Table 1. Gap of some solids
Material	E_g (eV)
Rb₆Ta₄S₂₅	2.35
boron sulfide (B₂S₃)	3.7
Cu₃TbS₃	1.62
K₂CdSnS₄	2.2
Cd(LuS₂)₂	2.5
SnS1.7Se0.3	1.87